According to lab measurements, FePt4 (Fm-3m, 295 K) has a resistivity of 107 μΩ cm.

In the laboratory, Mn3Pt (Pm-3m, cubic L1_2, 300 K) shows a resistivity of 65 μΩ cm.

According to lab measurements, Yb2Pt2Pb (P42/mnm, tetragonal U2Pt2Sn-type, along c, 300 K) has a resistivity of 26 μΩ cm.

In the laboratory, BaRuO3 (P63/mmc, 4-layer polytype, film, in the basal plane, 295 K) shows a resistivity of 810 μΩ cm.

In the laboratory, Zr4Pd2O (Fd-3m, polycrystal, 300 K) shows a resistivity of 320 μΩ cm.

According to lab measurements, TiSi2 (Fddd, film, 110 nm, C54 face-centered orthorhombic, 295 K) has a resistivity of 19 μΩ cm.

In the laboratory, EuRhIn (Pnma, 295 K) shows a resistivity of 58 μΩ cm.

According to lab measurements, Mn (P4132, 273 K) has a resistivity of 91 μΩ cm.

According to lab measurements, Fe5SiB2 (I4/mcm, polycrystal, 295 K) has a resistivity of 120 μΩ cm.

In the laboratory, CePd5Al2 (I4/mmm, polycrystal, 300 K) shows a resistivity of 24 μΩ cm.

In the laboratory, CrSb (P63/mmc, in the basal plane, 300 K) shows a resistivity of 52.7 μΩ cm.

According to lab measurements, YbPd2Sn (Fm-3m, polycrystal, 300 K) has a resistivity of 55.87 μΩ cm.

According to lab measurements, Al2Mo3C (P4132, polycrystal, 295 K) has a resistivity of 190 μΩ cm.

According to lab measurements, ScS (Fm-3m, 300 K) has a resistivity of 20 μΩ cm.

According to lab measurements, In (I4/mmm, 293 K) has a resistivity of 8.37 μΩ cm.

In the laboratory, MnNiSb (F-43m, 295 K) shows a resistivity of 23 μΩ cm.